Hf has no band gap: it is a metal.

The conduction band of BaHfN₂ lies 2.17 eV above its valence band.